NaCl's band gap is approximately 8.7 eV.

The band gap of Sr₂Cu(ClO)₂ is around 2.0 eV.

How wide is the band gap in Cs₄PbCl₆? It's around 4.37 eV.

How wide is the band gap in Rb₂TeCl₆? It's around 2.38 eV.

The conduction band of C₁₆H₂₄Br₂Cl₂CuN₂ lies 2.09 eV above its valence band.

Pb₂NbO₂(SeO₃)₂Cl exhibits a band gap of about 3.67 eV.